Tl4PbSe3 (Eg = 0.34 eV) is a narrow-gap material.

For CaTl3, the band gap is zero.

Take the band gap of TlDyP2Se6 to be approximately 2.03 eV.

For AgTlTe2, the band gap is 0.6 eV.

Going from dithallium pentasulfide to thallium antimony disulfide (TlSbS2), the band gap rises from 1.5 eV to 1.56 eV.